Experimental results

Experiments find that MnO2 (Pnma) has a unit cell of a = 9.264 Å, b = 2.859 Å, c = 4.513 Å, 9.96 Å³ per atom.

Experiments find that Pu5Rh3 (P4/ncc) has a unit cell of a = 10.941 Å, c = 6.02 Å, 22.52 Å³ per atom.

Experiment gives YSeF (P21/m) a unit cell of a = 9.962 Å.

Experiment gives Li2MoO4 (Fd-3m) a unit cell of a = 8.434 Å.

Experiments find that Sr3Ti1.5Fe0.5O7 (I4/mmm) has a unit cell of a = 3.894 Å, c = 20.306 Å.

Experiments find that Ba3Sn5 (Cmcm) has a unit cell of a = 10.995 Å, b = 8.987 Å, c = 11.176 Å, 34.51 Å³ per atom.

Experiments find that Na2SrP4O12 (P4/nbm) has a unit cell of a = 9.838 Å, c = 5.003 Å, 12.74 Å³ per atom.

Experiment gives H8C6SNF5 (P-1, 153 K) a unit cell of 10.81 Å³ per atom.

Experiment gives GdNi3 (R-3m, polycrystal) a unit cell of a = 5.005 Å, c = 24.618 Å.

Experiment gives LaS (Fm-3m) a unit cell of a = 5.854 Å, 25.08 Å³ per atom.

Experiments find that Ba3As2O8 (R-3m) has a unit cell of a = 5.767 Å, c = 21.163 Å, 15.63 Å³ per atom.

Experiments find that Fe0.3Cu0.7Al2O4 (Fd-3m, nanostructure) has a unit cell of a = 8.097 Å.